Ag2SrGeS4
Bandgap: 1.73 eV

Ag2BaSnS4
Bandgap: 1.88 eV

Ag2SeO3
Bandgap: 3.72 eV

AgFeSe2
Bandgap: 0.23 eV

AgAlTe2
Bandgap: 2.27 eV

Ag2PbGeS4
Bandgap: 1.68 eV